Take the bandgap of Y₄Ti(SeO)₄ to be 0.32 eV. In(OH)₃ possesses a bandgap of about 5.15 eV. CuTaO₃ possesses a bandgap of approximately 2.23 eV. NiO is known to have a bandgap of approximately 3.85 eV.